Ag₅P(S₂Cl)₂
Band gap: 2.71 eV

SiH0.8O0.1Cl0.1
Band gap: 2.53 eV

Rb₂ZrCl₄Br₂
Band gap: 3.78 eV

CuCl
Band gap: 3.4 eV

Cs₂NaVCl₆
Band gap: 2.64 eV

WO₂Cl₂
Band gap: 2.8 eV

Cs₂FeAgCl₆
Band gap: 1.55 eV

CuBiSCl₂
Band gap: 1.44 eV

CsSnCl1.5Br1.5
Band gap: 2.26 eV

CsSnBr0.99Cl2.01
Band gap: 2.42 eV